Measured properties

According to lab measurements, CsHIF7 (P-1, 120 K) has a unit cell of 16.32 Å³ per atom. According to lab measurements, Ce3ZrSb5 (P63/mcm, 295 K) has a unit cell of c = 6.313 Å. In the laboratory, HgH4C4(NBr)2 (C2/c) shows a unit cell of a = 10.178 Å, b = 13.653 Å, c = 7.438 Å. According to lab measurements, RbYbSe2 (R-3m, 200 K) has a unit cell of a = 4.137 Å, c = 23.643 Å. In the laboratory, ZnFe2O4 (F-43m, cubic spinel, breathing pyrochlore, 6 K) shows a unit cell of a = 8.434 Å. According to lab measurements, VCdCuO4 (Cmcm) has a unit cell of a = 5.921 Å, b = 9.065 Å, c = 6.635 Å, 12.72 Å³ per atom. In the laboratory, Ba4NaRu3O12 (P63mc) shows a unit cell of a = 5.801 Å, c = 19.205 Å, 13.99 Å³ per atom. In the laboratory, CeZnIn (P63/mmc) shows a unit cell of c = 7.642 Å. According to lab measurements, Rb (Im-3m, 90 K) has a unit cell of a = 5.619 Å, 88.70 Å³ per atom. In the laboratory, H8AuC2NCl4O (P21/c, 296 K) shows a unit cell of 13.18 Å³ per atom. According to lab measurements, BPb7Br3O7 (C2/c, 293 K) has a unit cell of 21.17 Å³ per atom. According to lab measurements, Ag25Bi3O18 (P-3) has a unit cell of a = 11.589 Å, c = 6.239 Å, 15.77 Å³ per atom.